The energy gap is 2.37 eV for RbAuCl4, 7.0 eV for LaCl3, 3.77 eV for Cs2SnCl4.25Br1.75, 3.55 eV for CoGa2O4, 0.69 eV for CoSbS and 1.31 eV for ZnFe4CoO8.